formula & method & unit cell \\
\hline
Mn3Cu0.5Pd0.5N0.92 (Pm-3m, 295 K) & experiment & a = 3.956 Å \\